Band gap
- CsAgCdS2: 2.42 eV
- Sr2CdTeO6: 3.8 eV
- Cd(LuS2)2: 2.5 eV
- Ba2Cd(BO2)6: 4.59 eV
- CsCdGdSe3: 2.6 eV
- CdTl2Se4: 0.84 eV